For ZrSe2, the bandgap is 1.2 eV. Consider Li2MnSnSe4, which has a bandgap of approximately 2.03 eV. $E_g$(PbTe0.5Se0.35S0.15) = 0.33 eV. The bandgap of LuMo6Se8 is 0 eV, as it is metallic. Se (hexagonal) is a semiconductor. Its bandgap is 1.8 eV. ZnSc2S2.8Se1.2 is a semiconductor whose bandgap is 1.83 eV. CsCdDySe3 is a semiconductor whose bandgap is about 2.57 eV. Li5GaSe4 is known to have a bandgap of 3.2 eV. The bandgap in CsAgPSe3 amounts to 2.55 eV. Hg4BiSe2Cl5 possesses a bandgap of about 2.53 eV.